BaF2 (Fm-3m, nanostructure): Activation energy of long-range fluoride-ion conduction in nanocrystalline BaF2 with 20% of the Ba replaced by Ca, down from 0.78 eV in undoped BaF2 milled the same way by measurement -> value 0.64 eV
CdTe (F-43m): Photon energy at the maximum of the near-midgap emission band in Sn-doped CdTe, assigned to conduction-band electrons recombining with holes bound at the neutral Sn-on-Cd defect (an optical transition energy, not a thermal level) by measurement -> value 0.76 eV
ZrO2 (Fm-3m): Activation energy of Zr lattice diffusion (+/- 0.1 eV) in cubic zirconia with 18 mol% Y2O3 at 1100-1300 C, attributed to Zr vacancies bound to an oxygen vacancy; an apparent total energy for forming and moving the defect, not the vacancy formation energy alone by measurement -> value 5.3 eV
LiIO3 (P63): Activation enthalpy of Li+ conduction along c in alpha-LiIO3 between 290.5 and 519 K, which the authors ascribe to hopping by way of Li vacancies; a transport barrier, not a vacancy formation energy by measurement -> value 0.23 eV